Values from experiment

composition	unit cell (measured)
CaTeO3 (P43, 295 K)	a = 12.11 Å, c = 11.09 Å, 16.3 Å³ per atom
VSO5 (P4/n)	a = 6.26 Å, c = 4.1 Å, 11.5 Å³ per atom
YFe4P12 (Im-3)	a = 7.79 Å
CI (P21/c, 100 K)	25.1 Å³ per atom